The band gap of Sr₂ZnO₂Cl₂ is around 3.66 eV.

Strontium yttrium niobate (Sr₂YNbO₆) has a wider band gap (3.9 eV) than SrCdGeSe₄ (1.9 eV).

For Sr2Ni0.2Zn0.8TeO6, E_g = 4.05 eV.

For SrZnGeS₄, the band gap is approximately 3.63 eV.

Strontium nickel tungstate (Sr₂NiWO₆)'s band gap is 3.17 eV.